Ytterbium manganite (YbMnO3) has a band gap of 1.35 eV. YbAgCu4 is a metal, with no band gap. Yb2AlSi2 has a band gap of 0 eV. It is a metal. For ytterbium ferrite (YbFeO3), the band gap is 2.1 eV. The band gap in ytterbium(III) oxide amounts to approximately 4.9 eV. Ir2Y has no band gap: it is a metal. Cu3YTe3 has a 0.72 eV band gap. Strontium yttrium tantalate ($E_g$ = 4.7 eV) is a wide-gap material. YFe2Ge2 is a metal ($E_g$ = 0 eV). What is the band gap of yttrium orthovanadate (YVO4)? It is about 3.7 eV.